Values from experiment

composition, source, optical gap [eV]
"CuBr (F-43m, the lowest exciton, extrapolated to 0 K)", measured, 3.0
"Cs3(Sb0.43Bi0.57)2Br9 (P-3m1, layered vacancy-ordered perovskite, UV-vis reflectance)", measured, 2.3
"Cs3Bi2Br9 (P-3m1, powder, layered vacancy-ordered perovskite, UV-vis reflectance)", measured, 2.5
"InSe (R3m, few layer, 3 layers, layered, photoluminescence, 8 K)", measured, 1.7
"MoSe1.44Te0.56 (P63/mmc, 1 layer, photoluminescence)", measured, 1.4
"Cs4Cd(BiCl6)2 (R-3m, powder, diffuse reflectance)", measured, 3.2